{"formula": "Li2CaSiO4 (I-42m)", "source": "measured", "Eu2+ absorption energy [eV]": 2.7}